[lab-measured] TiO2 (P42/mnm, powder): Slope dc/dx of the c lattice constant of rutile Ti1-xGexO2 with Ge fraction x, for x from 0 to 0.23; negative means that c shrinks from 0.2960 nm as Ge replaces Ti: value = -0.0075 nm per unit x